Gap
- Cu3NbS3.4Se0.6: 2.44 eV
- Cu3LiSn2O6: 2.2 eV
- Cu6Sn5: 0 eV
- NaHfCuSe3: 1.3 eV
- LiCu3TiS4: 2.23 eV
- Rb2CuCl2Br2: 1.88 eV
- RbHfCuSe3: 1.2 eV
- Cu2.03Zn1.04Ge0.66Si0.31Se4: 1.47 eV
- Ba3Sc2Cu2Se2O5: 3.09 eV
- copper aluminium diselenide: 2.67 eV